formula, source, electron mass [mₑ]
"AgBr (Fm-3m, a polaron mass, not the bare band mass, by cyclotron resonance)", experimental, 0.282